Some typical values of the band gap are 1.99 eV for PrFeO3, 5.1 eV for SnB2O3F2, 1.03 eV for Ba3Fe2O5Cu2S2 and 1.28 eV for Y4O4Se2.83.